Some typical values of the bandgap are 2.22 eV for SbSBr, 0.7 eV for GaSb, 0 eV for SrFe4Sb12 and 2.34 eV for TlSbP2S6.